| Material | $E_g$ (eV) |
|---|---|
| Li₂Cd₃(SeO₃)₄ | 4.88 |
| AgGa0.5In0.5Se2 | 1.4 |